CoGa2O4 is a wide-gap material whose band gap is 3.55 eV. The band gap of Co2GeO4 is 3.16 eV.